What is the band gap of AgAs2La? It has none, as it is a metal.

Antimony arsenide (SbAs) is a metal ($E_g$ = 0 eV).

For zinc monoarsenide (ZnAs), the band gap is 0.9 eV.

It takes approximately 0.7 eV to lift an electron across the band gap of zinc tin diarsenide (ZnSnAs2).

Platinum diarsenide is characterized by a band gap of 0.5 eV.

Cd3As1.32P0.68 is a narrow-gap material. Its band gap is around 0.23 eV.

Ga0.6In0.4As is characterized by a band gap of approximately 0.9 eV.

For magnesium arsenide (Mg3As2), the band gap is around 2.6 eV.

V2AsC has no band gap: it is a metal.

In0.93Ga0.07As has a band gap of 0.48 eV.